In₃GaAs₄ is a semiconductor. Its band gap is about 0.57 eV. For PtGa₂, the band gap is zero.